Cu0.68Ga0.64Ge0.35S2 has a forbidden gap of around 2.3 eV. How wide is the forbidden gap in gallium trifluoride (GaF3)? It's 9.8 eV. Take the forbidden gap of Cu0.645Ga0.615Ge0.38S2 to be 2.28 eV. The conduction band of AgCd2GaSe4 lies 1.7 eV above its valence band. For CuGa0.25In0.75Se2, the forbidden gap is around 1.13 eV. CaGaSi has no forbidden gap: it is a metal. UGa3 is a metal (Eg = 0 eV). CePd2Ga is a metallic conductor, and has no forbidden gap. It takes about 0.47 eV to lift an electron across the forbidden gap of In0.91Ga0.09As. It takes approximately 3.8 eV to lift an electron across the forbidden gap of Sr2GaNbO6.